For LaH2, the bandgap is zero.

Kr is an insulator. Its bandgap is 11.61 eV.